LiNb0.11Ta0.89O3 (E_g = 4.01 eV) is a wide-gap material.

For Ta2Ge, the band gap is zero.

Sodium tantalum oxide (NaTaO3) is a wide-gap material. Its band gap is 4.0 eV.

Strontium pyrotantalate (Sr2Ta2O7)'s band gap is about 4.6 eV.

The conduction band of barium yttrium tantalate lies approximately 4.6 eV above its valence band.

Sr5Ta4O15 is a wide-gap material with a band gap of approximately 4.75 eV.